Another example is chromium(III) tantalate, with a band gap of about 2.82 eV.

Magnesium tantalate is a wide-gap material whose band gap is 4.28 eV.

What is the band gap of TaIrGe? It is about 1.64 eV.

For TaAgSe₂O₇, $E_g$ = 3.55 eV.

Barium tantalum oxynitride (BaTaO₂N) exhibits a band gap of 1.8 eV.

CoTa₃S₆ is a metal, with no band gap.

CaTa₄O₁₁ has a 4.4 eV band gap.

Tantalum dioxide fluoride (TaO₂F) has a band gap of 4.1 eV.

What is the band gap of yttrium orthotantalate (YTaO₄)? It is 5.1 eV.

Calcium metatantalate (CaTa₂O₆) is characterized by a band gap of about 4.0 eV.